Laboratory data

formula	linear thermal expansion coefficient (experimental) [10⁻⁶/K]
CoO (Fm-3m, powder, 298 K)	11.3
Sm (R-3m, along c, 295 K)	19
SrPbO3 (Pnma, 300 to 600 K)	10.4
CaSO4 (Cmcm, powder, 295 K)	12.3